{"formula": "Ce2Rh3Si5 (Ibam, down to 1.72 K, by magnetic susceptibility, on a polycrystal)", "source": "measured", "magnetic order": "none"}
{"formula": "DyCrO4 (Imma, at 2 K, from the magnetic hysteresis loop, on a polycrystal)", "source": "measured", "magnetic order": "ferromagnetic"}
{"formula": "ErHO2 (P21/m, in a collinear pattern)", "source": "measured", "magnetic order": "antiferromagnetic"}
{"formula": "DyCrO3 (Pnma, of the Cr moments, in a G-type pattern, at low temperature, for Cr)", "source": "measured", "magnetic order": "antiferromagnetic"}